Thulium nickel borocarbide (TmNi2B2C) is a metallic conductor, and has no band gap. CdTm2S4 has a band gap of 2.4 eV. Take the band gap of thulium orthochromite to be about 3.29 eV. It takes 0.6 eV to lift an electron across the band gap of AgTlTe2. AgTlSe2 is a semiconductor whose band gap is about 0.72 eV. How wide is the band gap in thallium gallium selenide (TlGaSe2)? It's approximately 1.93 eV. Tl4PbTe3 has a 0.19 eV band gap. AuTl has a band gap of 0 eV. It is a metal. Thallium indium selenide (TlInSe2) is a semiconductor. Its band gap is about 1.21 eV. Cs2AgTlCl6 has a band gap of about 1.96 eV.